The gap of OsAs2 is approximately 0.9 eV.

With a gap of approximately 1.89 eV, K2SnAs2S6 is a semiconductor.

What is the gap of SrCr2As2? It has none, as it is a metal.

Ga0.832In0.168As0.134Sb0.866 is a semiconductor with a gap of 0.56 eV.